| Crystal | $E_g$ (eV) |
|---|---|
| mercury indium sulfide | 2.0 |
| LaIn3 | 0 |
| indium orthoborate | 5.3 |
| silver indium oxide (AgInO2) | 1.92 |
| InHg | 0 |
| GaInP2 | 1.9 |
| UPdIn | 0 |
| Ce3In | 0 |
| CuIn2Se3.5 | 1.22 |
| Zn2InGaO5 | 3.23 |